Measured properties

By experiment, one obtains for Sr0.2Ca0.8RuO3 (Pnma, film, 77 nm, perovskite, 280 K) a resistivity of 215 μΩ cm.

By experiment, one obtains for PrPt2B2C (I4/mmm, in the basal plane, 295 K) a resistivity of 144 μΩ cm.

Measurements on Hf3Ge (P42/n, polycrystal, 293 K) yield a resistivity of 150 μΩ cm.

By experiment, one obtains for CoPdO2 (R-3m, along c, 300 K) a resistivity of 1070 μΩ cm.